Values from experiment

Q: What unit cell has been measured for Ca2BBrN2 (R-3m)?
A: a = 3.869 Å.

Task: give the experimental result for C34H26F2N4S2 (P-1, 293 K).
Answer: unit cell a = 7.056 Å, b = 7.855 Å

Q: What unit cell has been measured for Fe2.73Ga0.27O4 (Fd-3m, nanostructure)?
A: a = 8.379 Å.

Q: What unit cell has been measured for YbCuW2O8 (P2/c)?
A: 12.07 Å³ per atom.

Task: give the experimental result for HgC10O2N12H10 (P21/c, 296 K).
Answer: unit cell 10.88 Å³ per atom

Task: give the experimental result for CaGeO3 (Pnma, orthorhombic GdFeO3-type perovskite, Pbnm setting, 300 K).
Answer: unit cell a = 5.261 Å, b = 5.27 Å, c = 7.447 Å

Q: What unit cell has been measured for Cr0.04Fe1.96O3 (R-3c)?
A: a = 5.035 Å, c = 13.741 Å.

Q: What unit cell has been measured for Cs3MnBr5 (I4/mcm)?
A: a = 9.596 Å, c = 15.57 Å, 39.83 Å³ per atom.

Q: What unit cell has been measured for UGeS (P4/nmm)?
A: a = 3.811 Å, c = 8.305 Å, 20.11 Å³ per atom.

Q: What unit cell has been measured for TiNiSn (F-43m)?
A: a = 5.941 Å.

Q: What unit cell has been measured for Sr2GaNbO6 (I4/m, powder)?
A: a = 5.575 Å.

Q: What unit cell has been measured for K2Ca4USi4O16 (P-1, 296 K)?
A: 14.45 Å³ per atom.

Q: What unit cell has been measured for CuInP2Se6 (P-31c, powder, 295 K)?
A: a = 6.386 Å.

Task: give the experimental result for BaTiSi3O9 (P-6c2, benitoite, low-pressure hexagonal, 294 K).
Answer: unit cell a = 6.64 Å, c = 9.754 Å

Task: give the experimental result for InBrO (Pmmn).
Answer: unit cell b = 4.049 Å

Task: give the experimental result for UTi2O6 (C2/m, powder, brannerite (monoclinic)).
Answer: unit cell a = 9.812 Å, b = 3.77 Å, c = 6.925 Å

Q: What unit cell has been measured for YMn3.24Zn14.77In3.99 (Fd-3m, cubic CeCr2Al20 type, 300 K)?
A: a = 14.527 Å.

Q: What unit cell has been measured for Be12V (I4/mmm)?
A: c = 4.194 Å.

Q: What unit cell has been measured for V0.2Nb1.8SC (P63/mmc, 293 K)?
A: a = 3.287 Å, c = 11.499 Å.

Q: What unit cell has been measured for RbCeSeS (R-3m)?
A: a = 4.323 Å, c = 23.383 Å.

Task: give the experimental result for Cu3GeS4 (C2/c, 296 K).
Answer: unit cell 28.57 Å³ per atom

Task: give the experimental result for H4C6Se2S2N3 (P21/c, 293 K).
Answer: unit cell 11.79 Å³ per atom

Task: give the experimental result for Ti0.8Hf0.2NiSn (F-43m).
Answer: unit cell a = 5.971 Å

Task: give the experimental result for CuInSe2 (I-42d, powder, 300 K).
Answer: unit cell a = 5.784 Å, c = 11.622 Å